| Crystal | Forbidden gap (eV) |
|---|---|
| potassium hexaiodotellurate | 1.38 |
| K6CdTe4 | 2.51 |